Band gap
- EuFBiS₂: 0 eV
- Ga0.999Eu0.001N: 3.39 eV
- PrSF: 2.6 eV
- Sr₂SnSe₃F₂: 2.24 eV
- Sr₂ScO₃F: 5.38 eV
- BaSF: 2.7 eV
- Na₃Sn₂ClF₆: 3.88 eV
- LaFS0.11Se0.89: 2.23 eV
- KSrCO₃F: 6.36 eV
- titanium oxyfluoride: 2.97 eV